Bandgap
- Cu2Ga2.4ZnS5.6: 2.3 eV
- LiVCuO4: 2.15 eV
- Cu2CdGeS3.2Se0.8: 1.88 eV
- Cu3Cd2In3S8: 1.43 eV